The valence and conduction bands of CdTm2S4 are separated by 2.4 eV.

Going from Pb2As2S5 to silver(I) sulfate (Ag2SO4), the band gap rises from 1.64 eV to 3.86 eV.

Silver sulfite possesses a band gap of 3.31 eV.

BaPS3 exhibits a band gap of 4.3 eV.

Cadmium gallium sulfide has a band gap of 3.44 eV.